{"formula": "La (P63/mmc)", "source": "experimental", "longitudinal speed of sound [km/s]": 2.7}
{"formula": "MgSiO3 (Pbca)", "source": "experimental", "longitudinal speed of sound [km/s]": 8.1}